The bandgap is 0 eV for Cr3B2, 3.29 eV for TmCrO3, 0 eV for K2Cr3As3 and 3.0 eV for CrCl3.